Hg₃AsSe₄Br is a semiconductor whose band gap is 2.1 eV.

Another example is InAs0.66P0.34, with a band gap of approximately 0.7 eV.

Th₃As₄'s band gap is approximately 0.43 eV.

LaZnAsO and trimagnesium diarsenide have band gaps of 1.5 and 2.6 eV, respectively.

The band gap of NaSnAs (0.65 eV) is narrower than that of NaAsSe₂ (1.87 eV).

Aluminum arsenide (AlAs) possesses a band gap of about 2.16 eV.

For LaCoAsO, the band gap is zero.

What is the band gap of ytterbium monoarsenide (YbAs)? It has none, as it is a metal.